Band gap
- Ga4Pb4GeS12: 2.35 eV
- GaFeO3: 2.7 eV
- CdGa2Se4: 2.43 eV
- GaPO4: 7.1 eV